The band gap is 0.6 eV for AuSe, 2.14 eV for NbCu3Se4, 1.58 eV for AgInGeSe4, 2.95 eV for Al2CdSe4, 2.04 eV for Cu1.97Zn0.98Ge0.09Si0.93Se4, 2.05 eV for GaSe, 1.34 eV for Sb0.4Bi0.6SeI, 1.09 eV for CuInS0.8Se1.2, 2.34 eV for Zn0.9Mn0.1Ga2Se4 and 1.39 eV for CdTl2SnSe4.